Experimental results

- Co (Fm-3m): Slope of the mean magnetic moment per atom of fcc Co-Ir alloys with Ir atomic fraction, i.e. the change in total moment for each Co atom replaced by Ir (negative means Ir lowers the moment): value (lab-measured) -2.95 muB per Ir atom
- IrO2 (P42/mnm, film, 10 K): Spin moment on Ir in rutile Ir0.43Cr0.57O2 (57% of Ir replaced by Cr), at 10 K in a 5 T field; negative means antiparallel to the Cr moments: value (lab-measured) -0.11 muB per Ir atom